For Sr3.00N0.92O0.060Sb1.00, the band gap is 1.15 eV.

KSnSb is characterized by a band gap of about 0.54 eV.

Ga0.832In0.168As0.134Sb0.866 has a band gap of around 0.56 eV.

With a band gap of about 1.5 eV, Pb5Sb8S17 is a semiconductor.

The valence and conduction bands of K6Sb12O18(SbS3)2 are separated by 2.25 eV.

SbF3 has a 4.3 eV band gap.